C4H10N2O4's band gap is around 5.1 eV. E_g(Hf3N4) = 1.8 eV. The band gap of Cr2N is 0 eV, as it is metallic. E_g(C14H14N2O2) = 2.5 eV. For UN, the band gap is zero. What is the band gap of Li2SrMn2N2? It has none, as it is a metal.